vanadium metal
Bandgap: 0 eV

ScV0.1P0.9O4
Bandgap: 4.24 eV